| Crystal | Band gap (eV) |
|---|---|
| V5Si3 | 0 |
| Rb0.25WO3 | 0 |
| NaBiMoWO8 | 3.24 |
| Li2WO4 | 4.1 |
| LaWN3 | 1.2 |
| Sr2NiWO6 | 3.17 |
| Sr2MgWO6 | 3.6 |
| ZrW2O8 | 4.0 |
| W2C | 0 |
| NaBiMo1.5W0.5O8 | 3.13 |